The band gap is 0.74 eV for Si0.096Ge0.882Sn0.022 and 0 eV for trimanganese silicide.